What is the band gap of CuBiSeCl2? It is approximately 1.33 eV.

E_g(Ba3SnSb2Se8) = 0.97 eV.